The bandgap is 1.86 eV for Bi2BrIO2, 4.23 eV for lead dibromide (PbBr2), 3.6 eV for mercury(II) bromide (HgBr2), 2.33 eV for Pb3.0SBr2.6I1.5, 2.22 eV for antimony sulfobromide (SbSBr), 1.9 eV for CsSn0.66Ge0.34Br3, 1.64 eV for cesium silver antimony bromide (Cs2AgSbBr6), 2.13 eV for indium(I) bromide, 2.52 eV for Cs3Bi1.6Sb0.4Br9 and 1.64 eV for Mo6S3Br6.